Ho7InCo4Ge12 (P4/m, 293 K) | lab-measured | unit cell a = 10.357 Å, c = 4.154 Å, 18.57 Å³ per atom
CaTiN2 (Pmmn, 293 K) | lab-measured | unit cell a = 3.613 Å
KIn9Ni2 (P6/mmm, 293 K) | lab-measured | unit cell a = 8.791 Å, c = 4.238 Å, 23.64 Å³ per atom
C11H5F4NO (P-1, 295 K) | lab-measured | unit cell 10.76 Å³ per atom